Eg(HgS) = 2.0 eV.

GdMo6S8 is a metal, with no band gap.

SnS1.25Se0.75 exhibits a band gap of 1.71 eV.

CeS has a band gap of 0 eV. It is a metal.

The valence and conduction bands of SnC2(SN)2 are separated by 3.37 eV.

The conduction band of Ba2ThCu2S5 lies approximately 1.86 eV above its valence band.